Band gap
- LaCoAsO: 0 eV
- Li₂Co(WO₄)₂: 2.96 eV
- EuCo₂P₂: 0 eV
- SrCo₂Al₉: 0 eV